Triniobium germanide is a metal (Eg = 0 eV).

Cobalt orthogermanate is known to have a bandgap of 3.16 eV.

For cadmium orthogermanate, the bandgap is approximately 3.15 eV.

The accepted value for the bandgap of Sr2ZnGe2O7 is 4.31 eV.

The conduction band of Li2PbGeS4 lies around 2.41 eV above its valence band.

Li2Ga2GeS6 has a 3.51 eV bandgap.